For Rb₂PdC₂, E_g = 2.77 eV. YPt₂B₂C has a gap of 0 eV. It is a metal. C (diamond)'s gap is 5.47 eV. YC₂ is a metallic conductor, and has no gap. ThC is a metal, with no gap. RbC₈ has no gap: it is a metal.